Band gap
- CeSF: 2.08 eV
- RbF: 10.3 eV
- KF: 10.8 eV
- LaFS0.25Se0.75: 2.28 eV